Band gap
- HfS1.6Se0.4: 1.73 eV
- CdGaInS4: 2.58 eV